| Material | E_g (eV) |
|---|---|
| CuSbSe2 | 1.1 |
| Rb4CuSb2Cl12 | 0.9 |
| BiCu | 0 |
| CuBiSCl2 | 1.44 |